The gap of CeIrAl4Si2 is 0 eV, as it is metallic. What is the gap of UIrGa? It has none, as it is a metal. In2S3 exhibits a gap of 2.0 eV. For InPd, the gap is zero.